Dithallium tritelluride possesses a bandgap of about 0.7 eV.

The conduction band of Cs2AgTlBr6 lies approximately 0.95 eV above its valence band.

For CuTlTe2, $E_g$ = 0.9 eV.

What is the bandgap of Tl2SiS3? It is about 2.6 eV.

Tl2SnS3 is a semiconductor. Its bandgap is about 1.44 eV.

For TlSbP2Se6, the bandgap is around 1.68 eV.

Tl2Au4S3's bandgap is 1.63 eV.

For Tl2TeI6, $E_g$ = 1.47 eV.

Nb0.1Ti0.9 is a metal, with no bandgap.

The bandgap in Ti0.995V0.005O2 amounts to around 3.21 eV.